Ag₃AsS₃ is characterized by a band gap of 2.0 eV.

For Pb₁₉As₂₆S₅₈, $E_g$ = 1.59 eV.